BaPrCuS3 has a band gap of 2.1 eV.

For Ba2In2Si3O10S, the band gap is 4.64 eV.